The gap in MgDy2S4 amounts to 2.38 eV. The gap in Sr2SiS4 amounts to 4.35 eV. Take the gap of SnSe0.87S0.1I0.03 to be approximately 0.93 eV. The conduction band of Tl3Bi3(PS4)4 lies 1.88 eV above its valence band.